sodium
Forbidden gap: 0 eV

sodium iodide (NaI)
Forbidden gap: 5.9 eV

NaHfCuSe3
Forbidden gap: 1.3 eV

NaAlSi
Forbidden gap: 0 eV

Nb21S8
Forbidden gap: 0 eV

Nb0.875Ti0.125
Forbidden gap: 0 eV

NbReSi
Forbidden gap: 0 eV

La3NbO7
Forbidden gap: 3.9 eV

Pb3Nb2O8
Forbidden gap: 2.72 eV

Os2Nb
Forbidden gap: 0 eV